CaTa2O6
Band gap: 4.0 eV

Ca2Os2O7
Band gap: 0.24 eV

CaCuO2
Band gap: 1.5 eV

CaAs3
Band gap: 0.17 eV